The band gap of Cs2SnGeBr6 (1.9 eV) is narrower than that of cuprous aluminum tetrabromide (4.39 eV). The accepted value for the band gap of silver(I) bromide (AgBr) is around 2.6 eV. The band gap of triniobium octabromide is 0.37 eV.